Reported measurements

Experiments find that TmH2ClO2 (P21/m, 140 K) has a unit cell of 11.73 Å³ per atom.

Experiment gives TmIr2 (Fd-3m) a unit cell of a = 7.478 Å, 17.42 Å³ per atom.

Experiment gives EuRu4Sb12 (Im-3) a unit cell of a = 9.282 Å.

Experiment gives C6H5O2N2I (P-1, 120 K) a unit cell of 11.78 Å³ per atom.

Experiments find that Cd2As2O7 (C2/m) has a unit cell of a = 6.945 Å, b = 9.037 Å, c = 4.853 Å.

Experiments find that VAg(PSe3)2 (C2) has a unit cell of a = 6.34 Å, b = 11.02 Å, c = 6.982 Å.

Experiment gives P3N5 (Imm2, powder) a unit cell of c = 4.399 Å.

Experiments find that Na2CdH4Se2O10 (P21/c) has a unit cell of 11.71 Å³ per atom.

Experiment gives Na0.9Sr0.1Na0.4Ta0.6O3 (Pm-3m, powder, cubic perovskite) a unit cell of a = 3.946 Å.

Experiment gives CsGaSe3 (P21/c) a unit cell of a = 7.727 Å, b = 13.014 Å, c = 6.705 Å.

Experiments find that HfSe3 (P21/m, powder, 295 K) has a unit cell of b = 3.716 Å.

Experiments find that K2U2O7 (P21) has a unit cell of 15.93 Å³ per atom.